compound	unit cell (measured)
Ni2.72Fe0.28Co0.01Ge0.97S0.02 (Pm-3m)	a = 3.578 Å
Eu3Rh8B6 (Fmmm)	a = 5.537 Å, b = 9.847 Å, c = 17.099 Å
C (P63/mmc)	a = 2.52 Å, c = 4.12 Å, 5.66 Å³ per atom
BaFe2Se3 (Pnma, 300 K)	a = 12 Å, b = 5.471 Å, c = 9.216 Å, 25.21 Å³ per atom
CaSb10S6O10 (C2/c)	19.86 Å³ per atom
K2SnGe3O9 (P-3c1)	a = 12.082 Å, c = 10.181 Å, 14.30 Å³ per atom
HoB2Ru3 (P6/mmm)	a = 5.466 Å, c = 3.017 Å, 13.01 Å³ per atom
NdSbAu (P63/mmc, 295 K)	a = 4.58 Å, c = 16.477 Å, 24.94 Å³ per atom
CaGe0.85Si0.15O3 (P-1)	a = 8.076 Å, b = 7.494 Å, c = 7.232 Å
K2ZrSi3O9 (P3)	a = 6.926 Å, c = 10.177 Å, 14.09 Å³ per atom
C7H9O5S (P-1, 296 K)	10.56 Å³ per atom
H13C6NO4 (P2/c, 220 K)	9.14 Å³ per atom
C7H7NO6Sr (P-1, 293 K)	10.44 Å³ per atom
CsYCdSe3 (Cmcm, 153 K)	a = 4.239 Å, b = 15.819 Å, c = 11.064 Å, 30.91 Å³ per atom
HgMoO4 (C2/c)	a = 11.282 Å, b = 6.055 Å, c = 5.154 Å
NbTiZr (Im-3m)	a = 3.4 Å
ScVTe2O8 (P21/c, 298 K)	13.98 Å³ per atom
EuCd2Sb2 (P-3m1, trigonal)	a = 4.693 Å, c = 7.707 Å
C5H8I4N2S2 (P21/c)	a = 14.757 Å, b = 6.136 Å, c = 16.284 Å
Ag2MgInF7 (Imma, powder)	a = 7.495 Å, b = 10.62 Å, c = 7.832 Å
NpP (Fm-3m, 300 K)	a = 5.615 Å
Lu2Mn2O7 (Fd-3m, powder)	a = 9.803 Å
Sc6NiTe2 (P-62m, polycrystal, 295 K)	a = 7.741 Å
SmCuO2 (R-3m, powder)	a = 3.663 Å, c = 17.078 Å